With a gap of about 1.8 eV, Se (hexagonal) is a semiconductor. Y4Ti(SeO)4 has a 0.32 eV gap.